It takes approximately 4.13 eV to lift an electron across the band gap of HgSO₄.

The band gap in LiNb0.75Ta0.25O3 amounts to 4.1 eV.

La₂CrO₆ and BeO have band gaps of 2.39 and 10.6 eV, respectively.